Values from experiment

formula & method & unit cell \\
\hline
Cd12Ge17B8O58 (P-4, 293 K) & experiment & a = 14.928 Å, c = 4.697 Å, 11.02 Å³ per atom \\
Pr3SnN0.90O0.05 (Pm-3m) & experiment & a = 4.975 Å \\